Band gap
- CuInS0.4Se1.6: 0.99 eV
- Sr2Sb2Se3O2: 1.72 eV